formula	value (experimental) [K]
MnCoGe (P63/mmc, powder): Temperature at which orthorhombic Pnma transforms to hexagonal P63/mmc on heating, with 58% of Co replaced by Ni; down from 370 K at 14% Ni, and near the minimum of the series	290
MgB2 (P6/mmm, powder): Approximate rise of the superconducting transition temperature when 3% of Mg (nominal) is replaced by Zn, from 38.2 K in undoped MgB2 (positive = higher Tc)	0.2
BeAu (P213): Temperature of the structural phase transition of BeAu from the FeSi type (P2_13, stable below it and at room temperature) to the CsCl type (stable above it)	860
NdO (Fm-3m, film, 45 nm, (001) face): Ferromagnetic Curie temperature of a 45 nm thick rocksalt NdO (001) epitaxial film, the thick end of a series in which the Curie temperature falls as the film is thinned to 3 nm	19
Mn3Sn (P63/mmc, polycrystal): Approximate temperature of the pressure-induced transition from triangular antiferromagnetic order (above) to helical antiferromagnetic order (below) in Mn3.05Sn0.95 under 0.72 GPa hydrostatic pressure, seen as a small step in magnetization; this sample has no such transition at ambient pressure	150
V3Si (Pm-3n, film): Lowering of the superconducting transition temperature (positive = lower Tc) in polycrystalline V3Si films under biaxial in-plane thermal tension on oxidized silicon, relative to nearly relaxed films on sapphire, averaged over annealing temperatures. Room-temperature out-of-plane strain in companion films heated to 1000 °C was -0.33% on silicon and +0.02% on sapphire. The films are <210>-textured, not (001)-oriented	1.9
Ca3(CoO3)2 (R-3c, powder): Approximate ferrimagnetic ordering temperature of Ca3Co1.97Ir0.03O6, with 1.5% of the Co replaced by Ir, the same as in undoped Ca3Co2O6	25
CaTiO3 (Pnma): Temperature at which CaTiO3 changes from orthorhombic Pnma (Pbnm) to tetragonal I4/mcm on heating at ambient pressure (octahedral-tilt transition; +/-13 K)	1512
MgB2 (P6/mmm, polycrystal, 30% dense): Superconducting transition temperature (zero resistance) of MgB2 with a nominal 2% of the Mg replaced by Cu, against 39.4 K undoped	38.8
GdNi5 (P6/mmm): Ferrimagnetic compensation temperature (Gd and Co/Ni sublattice moments cancel) of annealed GdCo2Ni3, 40% of Ni replaced by Co, in 12 kOe	380
TaSe2 (P63/mmc): Approximate ordering temperature of the incommensurate charge-density wave in 2H-TaSe2 under 15 GPa of hydrostatic pressure (down from 122 K at ambient pressure)	80
VO2 (P42/mnm, powder): Metal-insulator transition temperature (rutile to the distorted insulating phase) of VO2 with 5% of V replaced by Ru; about 340 K without Ru	280